composition & method & highest zone-centre phonon [cm⁻¹] \\
\hline
PuO2 (Fm-3m, ceramic, fluorite, 298 K) & experiment & 478 \\
La(OH)3 (P63/m, powder, hexagonal) & experiment & 3616 \\
CuO (C2/c, film) & experiment & 631 \\
As (Cmce, orthorhombic black-phosphorus type) & experiment & 257.9 \\
Ca2CoWO6 (P21/c, powder) & experiment & 825 \\
WF5 (C2/m, powder, 295 K) & experiment & 751 \\
BiSe (P-3m1) & experiment & 156 \\
TmVO4 (I41/amd) & experiment & 894 \\
GaP (F-43m, zinc blende, 300 K) & experiment & 367.3 \\
GeV4S8 (F-43m, at 100 K, by infrared reflectivity, on a single crystal) & experiment & 455 \\
K2ReCl6 (Fm-3m, cubic antifluorite (K2PtCl6 type), 293 K) & experiment & 354.9 \\
Mg2FeH6 (Fm-3m) & experiment & 1873 \\
PBr5 (Pbcm) & experiment & 474 \\
BaCN2 (I4/mcm, powder, tetragonal) & experiment & 1960 \\
Sr2NaIO6 (P21/c, powder) & experiment & 722 \\
CuIn5S8 (F-43m, film, thiospinel, 300 K) & experiment & 360 \\
CaIrO3 (Cmcm, powder) & experiment & 712 \\
SnO2 (P42/mnm, powder, rutile) & experiment & 779.2 \\
BN (F-43m) & experiment & 1054 \\
Cd2Os2O7 (Fd-3m, roughly, at 15 K, by Raman scattering, on a single crystal) & experiment & 774 \\
V2O5 (P21/m, powder) & experiment & 1017 \\
KAgPSe3 (P21/c, powder) & experiment & 460 \\
Zn(CN)2 (Pn-3m) & experiment & 2221 \\
AgVO3 (C2/c, powder) & experiment & 930 \\